K3Cu3Th2S7
Band gap: 2.49 eV

K2Cd3Te4
Band gap: 2.26 eV

potassium calcium trifluoride
Band gap: 10.86 eV

monopotassium phosphate (KH2PO4)
Band gap: 7.0 eV

Na2KSb
Band gap: 1.0 eV

KSnAs
Band gap: 0.65 eV